For CdAs2, E_g = 1.0 eV. For LaCoAsO, the band gap is zero. How wide is the band gap in CdSiAs2? It's approximately 1.55 eV. The conduction band of As0.19P0.81 lies around 0.2 eV above its valence band.